With a band gap of 1.95 eV, SnS1.76Se0.24 is a semiconductor. BaHf0.331Zr0.669S3 has a band gap of 1.88 eV. The band gap of cobalt sulfoantimonide (CoSbS) (0.69 eV) is narrower than that of Pb0.8Sn0.2S (1.22 eV). With a band gap of 2.2 eV, Ag2BaSiS4 is a semiconductor. RuS1.96 and Sr2FeGe2S6O have band gaps of 1.38 and 2.24 eV, respectively. With a band gap of 3.25 eV, sodium tetrathiostannate (Na4SnS4) is a wide-gap material. E_g(germanium monosulfide (GeS)) = 1.65 eV. Another example is gadolinium fluorosulfide (GdSF), with a band gap of 2.53 eV.